Laboratory data

## MnAu2 (I4/mmm, 2 K): Magnetic field that turns the spin spiral into a ferromagnet at 2 K under 9.4 kbar of hydrostatic compression, down from 1.8 T at ambient pressure
Lab-measured results
value: 1.2 T

## CrCl3 (R-3, 6-layer polytype, film, 1 layer, 3.5 K): Magnetic anisotropy field of monolayer CrCl3 at 3.5 K, from in-plane and out-of-plane hysteresis loops; positive means an easy plane, with the layer normal hard (the source's text gives 0.5-0.6 T, equivalent to an anisotropy energy of 0.08-0.1 meV)
Lab-measured results
value: 0.5 T

## CrCl3 (R-3, film, 2 layers): Magnetic anisotropy field of bilayer CrCl3 at low temperature: the critical field for full spin polarisation out of the plane minus that in the plane; positive means an easy plane (shape anisotropy included)
Lab-measured results
value: 0.23 T

## FeB (Pnma): Approximate average 57Fe hyperfine field on the magnetic fraction of Fe sites in ferromagnetic Fe1-xNixB, the same for x = 0.3, 0.4 and 0.5 (the other Fe sites carry no static moment)
Lab-measured results
value: 8 T